Measured properties

compound	unit cell (lab-measured)
Cr1.68Mn0.32GaC (P63/mmc)	a = 2.894 Å, c = 12.61 Å
Er4FeGa12 (Im-3m)	a = 8.472 Å
Rb2WCl6 (Fm-3m, powder)	a = 10.02 Å
Li2O (Fm-3m)	a = 4.62 Å, 8.22 Å³ per atom
Ba2TeO (P4/nmm, 200 K)	a = 5.034 Å, c = 9.944 Å
CoSO4 (Pnma)	a = 8.624 Å, b = 6.715 Å, c = 4.744 Å, 11.45 Å³ per atom
Bi4S3 (R-3m)	a = 4.15 Å, c = 39.19 Å, 27.83 Å³ per atom
Ca1.96Mn0.04SiO4 (Pnma, doped, gamma (olivine type))	a = 11.173 Å, b = 6.701 Å, c = 5.032 Å
Er2Ti2O7 (Fd-3m, 295 K)	a = 10.075 Å
Ca2YAsW2O12 (I41/a, 293 K)	a = 5.135 Å, c = 33.882 Å, 12.41 Å³ per atom
Sr3Te4O11 (P1)	16.54 Å³ per atom
ScNiGa (Pnma, powder)	a = 6.312 Å, b = 4.16 Å, c = 7.228 Å
LiH3CO3 (Pna21, 290 K)	a = 9.986 Å, b = 6.488 Å, c = 4.852 Å
Gd3Mn2C6 (P63/m)	a = 8.15 Å
MnCu2SnC6Se5N6 (P21/c, 293 K)	25.18 Å³ per atom
SrCuO2 (Cmcm)	a = 3.58 Å, b = 16.33 Å, c = 3.92 Å
GdBO3 (C2/c, powder)	a = 11.497 Å, b = 6.64 Å, c = 9.68 Å
Na3BN2 (P21/c, powder)	a = 5.724 Å, b = 7.944 Å, c = 7.893 Å
MgCr2O4 (Fd-3m, powder, cubic spinel, 57.1 K)	a = 8.329 Å
CsTa6PbCl18 (P-31c)	a = 9.267 Å, c = 17.249 Å, 24.67 Å³ per atom
EuIrSn2 (Cmcm)	a = 4.348 Å, b = 11.24 Å, c = 7.512 Å
NdNi2Sn2 (I4/mmm)	a = 4.411 Å, c = 10.12 Å, 19.69 Å³ per atom
HfSiO4 (I41/amd, ceramic, zircon-type tetragonal, 300 K)	a = 6.571 Å, c = 5.972 Å
KNbTeO6 (Fd-3m)	a = 10.247 Å
BaNd2CoS5 (I4/mcm)	a = 7.778 Å, c = 13.513 Å, 22.71 Å³ per atom
Ni8N (Fm-3m, film)	a = 7.25 Å
Ca2AlFeAsO3 (P4/nmm, powder, 295 K)	a = 3.713 Å, c = 15.403 Å
LiFeSi2O6 (C2/c)	10.39 Å³ per atom
CaAl2Si2H4O10 (Cmcm, orthorhombic room-temperature phase (Cmcm), 300 K)	a = 5.85 Å, b = 8.79 Å, c = 13.122 Å
Co0.667Ni0.333 (Fm-3m)	a = 3.544 Å
C7H3N2O6Rb (C2/c, 293 K)	12.74 Å³ per atom
Gd0.7Bi0.3FeO3 (Pnma)	a = 5.62 Å